Table 1. Band gap of some solids
Material	E_g (eV)
Nb2Sn2O7	2.3
FeNb4Se8	0